| Compound | Gap (eV) |
|---|---|
| C₆H₆ | 8.0 |
| CuH₃C₄IN | 2.28 |
| V₂AsC | 0 |
| C₂₄H₅₆BiI₉N₄ | 1.58 |
| LaBrC | 0 |
| K₂PdC₂ | 2.55 |